formula	unit cell (measured)
C12H14Fe2N8O4S2 (I41/a)	a = 19.9 Å, c = 10.06 Å